For CuInTe₂, the band gap is around 0.95 eV. $E_g$(BaIn₂Se₄) = 2.62 eV. For CuIn₅S₈, the band gap is approximately 1.3 eV. Take the band gap of Ga0.90In0.10Se to be approximately 1.92 eV. The band gap in Ba3Sc0.5In1.5O5Cu2S2 amounts to about 2.09 eV. UAu₂In is a metallic conductor, and has no band gap. For In(OH)₃, the band gap is 5.15 eV. Y₂InSbO₇ is a semiconductor with a band gap of 2.62 eV. CuInS0.4Se1.6 exhibits a band gap of about 0.99 eV. The conduction band of In₄SnSe₄ lies around 1.6 eV above its valence band.